Table 6. Band gap of some solids
Material	$E_g$ (eV)
cadmium diarsenide	1.0
Cd0.9482Zn0.0518Te	1.54
Cs4Cd(BiCl6)2	3.2
cadmium thiogallate (CdGa2S4)	3.44
Cd0.245Hg0.755Te	0.14
CsCdAuS2	3.06
Zn0.1Cd0.9Te0.1S0.9	2.16
ZnCd2Se3	1.99
CdAlInS4	3.2
Cd0.877Zn0.123Te	1.58